Values from experiment

Measurements on Ir (Fm-3m, powder, fcc, 300 K) yield a bulk modulus of 360 GPa. Measurements on CaCr2O4 (Pnma, 295 K) yield a bulk modulus of 183 GPa. Measurements on Zr2InC (P63/mmc, powder, 211 MAX phase, hexagonal) yield a bulk modulus of 127 GPa. Measurements on CoF2 (P42/mnm) yield a bulk modulus of 108.7 GPa. Measurements on Li2IrO3 (C2/m) yield a bulk modulus of 106 GPa. Measurements on FeAl2O4 (Fd-3m, normal spinel) yield a bulk modulus of 193.9 GPa. Measurements on Co3O4 (Fd-3m, polycrystal, 295 K) yield a bulk modulus of 190.5 GPa. Measurements on CaTi0.5Si1.5O5 (C2/c, monoclinic titanite A2/a, 300 K) yield a bulk modulus of 151.9 GPa. By experiment, one obtains for TiOBr (Pmmn, powder, orthorhombic layered oxyhalide, ambient-pressure phase, 300 K) a bulk modulus of 33.7 GPa. By experiment, one obtains for MgB2 (P6/mmm, ceramic) a bulk modulus of 143.9 GPa. By experiment, one obtains for FeBO3 (R-3c, rhombohedral calcite-type, low-pressure high-spin, 298 K) a bulk modulus of 200.1 GPa. By experiment, one obtains for BaF2 (Pnma, powder) a bulk modulus of 51 GPa. By experiment, one obtains for LiFePO4 (Pnma, powder, olivine) a bulk modulus of 106 GPa. By experiment, one obtains for BaV2O6 (C222, powder) a bulk modulus of 50 GPa. By experiment, one obtains for HgSe0.698S0.302 (F-43m) a bulk modulus of 58 GPa. By experiment, one obtains for Si3N4 (Fd-3m) a bulk modulus of 317 GPa. Measurements on PbBiO2Br (I4/mmm, powder, tetragonal Sillen X, 300 K) yield a bulk modulus of 53 GPa. Measurements on MnHO2 (P21/c, powder) yield a bulk modulus of 86 GPa. By experiment, one obtains for SrMoO4 (I41/a, powder, scheelite, 300 K) a bulk modulus of 71 GPa. Measurements on YbAl3 (Pm-3m, polycrystal, 295 K) yield a bulk modulus of 91.3 GPa. Measurements on Nd2Zr2O7 (Fd-3m, powder) yield a bulk modulus of 140 GPa. By experiment, one obtains for BaCrO4 (Pnma) a bulk modulus of 53 GPa. Measurements on Li3AlH6 (R-3, powder) yield a bulk modulus of 32 GPa. By experiment, one obtains for Bi2S3 (Pnma, powder) a bulk modulus of 38.9 GPa.